The band gap is 0 eV for Mo3Pt, 1.1 eV for MoSe2, 0 eV for GdMo6Se8, 0 eV for Mo6S8Tb, 4.97 eV for MgMoO4, 2.85 eV for Ag2Mo3Te3O16, 4.25 eV for Pb2MoO5, 3.69 eV for NaEr(MoO4)2, 0 eV for Mo8Ga41 and 2.7 eV for Ba2MgMoO6.